| Material | Forbidden gap (eV) |
|---|---|
| Cd5Te4Se | 1.43 |
| gallium(II) telluride (GaTe) | 1.66 |
| europium monotelluride | 2.0 |
| dicerium tritelluride (Ce2Te3) | 1.2 |
| CuTeBr | 1.4 |
| cadmium tellurite (CdTeO3) | 3.9 |